E_g(SnS0.83Se1.17) = 1.53 eV.

E_g(BPS₄) = 3.3 eV.

BaBiBS₄ is a semiconductor. Its band gap is approximately 2.34 eV.

Consider Bi₂S₃, which has a band gap of 1.3 eV.

The band gap of CdYb₂S₄ is 2.5 eV.

For Sr₂SnS₃F₂, E_g = 3.06 eV.